- Y2C3 (I-43d, polycrystal, calorimetric): Debye temperature (measured) 530 K
- SiB2Mo5 (I4/mcm, polycrystal, calorimetric): Debye temperature (measured) 515 K
- TaS2 (P63/mmc, 2H, calorimetric): Debye temperature (measured) 236 K
- B4C (R-3m, polycrystal, elastic): Debye temperature (measured) 1480 K
- LiGa2Ir (Fm-3m, polycrystal, calorimetric): Debye temperature (measured) 277 K
- La3Pd4Ge4 (Immm, U3Ni4Si4-type, calorimetric): Debye temperature (measured) 256 K
- Ni (Fm-3m): Debye temperature (measured) 477 K